The conduction band of P (black) lies around 0.3 eV above its valence band.

Rb2InP2S7 has a 3.23 eV band gap.

What is the band gap of KAgPSe3? It is 2.39 eV.

For CaPt3P, the band gap is zero.